Fe5SiB2 is a metallic conductor, and has no band gap.

Yttrium tetraboride (YB4) has no band gap: it is a metal.

Al(FeB)2 is a metal, with no band gap.

Another example is Ga4B2O9, with a band gap of approximately 4.46 eV.